Zr₃Bi has a band gap of 0 eV. It is a metal.

KBiS₂ (alloy) exhibits a band gap of about 1.23 eV.

Going from bismuth telluride (Bi₂Te₃) to AgBi₃S₅, the band gap rises from 0.15 eV to 0.6 eV.

With a band gap of 0.05 eV, LaPdBi is a narrow-gap material.

Bi₆Fe₂Ti₃O₁₈ is known to have a band gap of approximately 2.5 eV.